The band gap is 1.93 eV for Na2MnGe2Se6 and 1.86 eV for Ag0.5Ga0.5Ge0.5Se2.